Table 9. Bandgap of some solids
Material	E_g (eV)
Cu2.05Mn0.98Sn0.99Se4	1.21
MnP4 (C2/c)	0.28
Co2MnGa	0
KMnCuTe2	0.95
MnBi	0
NiMnSb	0
MnSe	2.5
ZnMn2O4	1.7
Li2MnO3	2.17
Tl2Mn2O7	1.6